For URuSn, the band gap is zero. The valence and conduction bands of KSnAsS₅ are separated by 2.11 eV.